Dy₄Ti(SeO)₄ is characterized by a bandgap of about 0.31 eV.

ZnDy₂S₄ has a 3.1 eV bandgap.